What is the energy gap of InBr? It is approximately 2.13 eV.

It takes about 1.87 eV to lift an electron across the energy gap of CsSnCl0.3Br2.7.

E_g(AgBr) = 2.6 eV.

TlPb2Br3I2 is a semiconductor with an energy gap of about 2.53 eV.

E_g(RbPb2Br4I) = 2.94 eV.

With an energy gap of approximately 0.22 eV, BiBr is a narrow-gap material.